Take the bandgap of CsLi0.2W1.8O6 to be 3.5 eV.

Cs4Cd(BiCl6)2 is characterized by a bandgap of 3.2 eV.

The bandgap of cesium trichlorostannate (CsSnCl3) is 2.8 eV.

Consider caesium antimony iodide, which has a bandgap of approximately 2.04 eV.